Some typical values of the energy gap are 0 eV for potassium graphite (KC8) and 3.6 eV for K2La2Ti3O10.